Reported measurements

| formula | unit cell, experimental |
|---|---|
| SrCo2P2 (I4/mmm) | a = 3.79 Å, c = 11.61 Å, 16.7 Å³ per atom |
| SmGaCo (Pnma) | a = 6.87 Å, b = 4.49 Å, c = 7.25 Å, 18.7 Å³ per atom |
| MgAgP3O9 (Pcca) | a = 13.89 Å, b = 10.73 Å, c = 9.97 Å, 13.3 Å³ per atom |
| LuFe2 (Fd-3m) | a = 7.22 Å |
| C7H5ClO2 (P21, 298 K) | 11.1 Å³ per atom |
| C7H9ClN4O (P-1, 298 K) | 10.0 Å³ per atom |
| LaTlGeSe4 (Pbca, 175 K) | a = 7.13 Å, b = 19.17 Å, c = 11.49 Å, 28.1 Å³ per atom |
| Rb (Im-3m, 90 K) | a = 5.62 Å, 88.7 Å³ per atom |
| CaH8Cl2O4 (P-1) | 11.0 Å³ per atom |
| Sc2Co (I4/mcm) | a = 6.38 Å, c = 5.62 Å, 19.0 Å³ per atom |
| Rb3Cr2Cl9 (P63/mmc, 296 K) | a = 6.99 Å, c = 17.63 Å |
| Rb2TeBr3.5Cl2.5 (Fm-3m, 296 K) | a = 10.46 Å |